For Ca4Bi6O13, the bandgap is 2.82 eV.

How wide is the bandgap in potassium calcium fluoride? It's 10.86 eV.

The valence and conduction bands of Ba2Ca(BO2)6 are separated by approximately 6.97 eV.

Dicalcium plumbide (Ca2Pb) is a narrow-gap material. Its bandgap is about 0.46 eV.

Take the bandgap of Sr2CaTeO6 to be approximately 3.75 eV.

Ca2InSbO6 has a 4.5 eV bandgap.